The band gap is 5.72 eV for DyOCl, 2.16 eV for Cs2PtCl6, 0 eV for Nb2CCl2 and 3.35 eV for Cs2KBiCl6.